CuH10C6O10 (P21/c, 120 K) by measurement -> unit cell 9.09 Å³ per atom
Fe3GeTe2 (P63/mmc, layered hexagonal) by measurement -> unit cell a = 3.991 Å, c = 16.33 Å
Zn0.8808Fe0.1192S (P63mc) by measurement -> unit cell c = 6.267 Å
KZnB3H12 (R3, 100 K) by measurement -> unit cell a = 7.629 Å, c = 10.977 Å, 10.85 Å³ per atom
CsLaNb2O7 (P4/mmm, 296 K) by measurement -> unit cell a = 3.908 Å, c = 11.16 Å, 15.49 Å³ per atom
Ca2Ge3Pd (P6/mmm) by measurement -> unit cell a = 8.492 Å, c = 4.192 Å, 21.82 Å³ per atom
CsPbBr3 (Pnma, powder) by measurement -> unit cell c = 8.206 Å
LiEuGe2 (Pnma, 200 K) by measurement -> unit cell a = 8.073 Å, b = 3.973 Å, c = 11.01 Å, 22.07 Å³ per atom
Li2CrF6 (P21/c) by measurement -> unit cell 10.38 Å³ per atom
SrHI (P4/nmm) by measurement -> unit cell a = 4.371 Å, c = 8.45 Å, 26.91 Å³ per atom
TiTa2O6 (P42/mnm) by measurement -> unit cell a = 4.734 Å
Ru0.7Pt0.3 (P63/mmc, nanostructure) by measurement -> unit cell a = 2.724 Å, c = 4.362 Å
NaYbS2 (R-3m, 293 K) by measurement -> unit cell a = 3.901 Å, c = 19.736 Å, 21.68 Å³ per atom
UMo2O8 (Pbca) by measurement -> unit cell a = 9.586 Å, b = 14.274 Å, c = 10.191 Å, 15.85 Å³ per atom
KMnF3 (Pm-3m, 240 K) by measurement -> unit cell a = 4.187 Å, 14.68 Å³ per atom
Na2BaMg(PO4)2 (P-3m1) by measurement -> unit cell a = 5.305 Å, c = 6.986 Å
C8H4MnO4 (P2/c, 296 K) by measurement -> unit cell 10.66 Å³ per atom
Cu2GeS3 (Cc, polycrystal) by measurement -> unit cell a = 6.439 Å, b = 11.307 Å, c = 6.42 Å
BaGe0.03Ti0.97O3 (P4mm, tetragonal perovskite, 300 K) by measurement -> unit cell a = 3.995 Å, c = 4.035 Å
Y0.995Eu0.005OBr (P4/nmm, 300 K) by measurement -> unit cell a = 3.839 Å
Mn5As4H22O26 (P-1) by measurement -> unit cell 9.83 Å³ per atom
As2SO6 (P21212) by measurement -> unit cell a = 4.655 Å, b = 11.54 Å, c = 4.795 Å, 14.31 Å³ per atom
SrSn(PO4)2 (C2/c) by measurement -> unit cell a = 16.674 Å, b = 5.223 Å, c = 8.099 Å
BaLiBO3 (P21/c) by measurement -> unit cell b = 7.022 Å
Nb4SiSb2 (I4/mcm, powder, tetragonal V4SiSb2-type, 300 K) by measurement -> unit cell a = 10.369 Å, c = 4.919 Å
ScS (Fm-3m, powder, 300 K) by measurement -> unit cell a = 5.172 Å
Re2Te5 (Pbca) by measurement -> unit cell a = 12.935 Å, b = 14.212 Å, c = 13.003 Å, 28.46 Å³ per atom
Ca3Si2Ni3 (Pnma) by measurement -> unit cell a = 9.266 Å, b = 3.967 Å, c = 18.141 Å, 20.84 Å³ per atom
C16H16CuN4O8 (P-1, 293 K) by measurement -> unit cell 9.43 Å³ per atom
CuCr2S4 (Fd-3m, polycrystal) by measurement -> unit cell a = 9.82 Å
CrPS4 (C2) by measurement -> unit cell 20.16 Å³ per atom
MgZn6Se7 (F-43m) by measurement -> unit cell a = 5.701 Å